It takes about 1.23 eV to lift an electron across the forbidden gap of TlBiP₂Se₆. Na₃In₂P₃ is known to have a forbidden gap of around 1.27 eV.